As measured, Cu2GeS2.4Se0.6 (Cc) is found to have a unit cell of a = 6.497 Å, b = 11.402 Å, c = 6.486 Å.
As measured, TiS3 (P21/m) is found to have a unit cell of a = 4.948 Å, b = 3.379 Å, c = 8.748 Å.
As measured, Sr2NbAlO6 (Fm-3m, powder, 295 K) is found to have a unit cell of a = 7.779 Å.
Sn0.93Sb0.07O2 (P42/mnm, doped, cassiterite (rutile)) was studied experimentally, and its unit cell equals a = 4.751 Å, c = 3.192 Å.